| Material | E_g (eV) |
|---|---|
| ditantalum carbide | 0 |
| niobium indium carbide (Nb2InC) | 0 |
| potassium graphitide | 0 |
| NiC2(SN)2 | 2.5 |
| CsPbCO3F | 4.15 |
| Ti3GeC2 | 0 |
| SnC2(SN)2 | 3.37 |
| LiC12 | 0 |
| niobium monocarbide (NbC) | 0 |
| CoC2(SN)2 | 3.2 |